| Material | Bandgap (eV) |
|---|---|
| CsGdZnS3 | 3.7 |
| CsZnGdTe3 | 2.12 |
| gadolinium niobate (GdNbO4) | 4.93 |
| Gd4Sb3 | 0 |